AlP exhibits a band gap of 2.45 eV. $E_g$(Al2(FeSi)3) = 0.18 eV.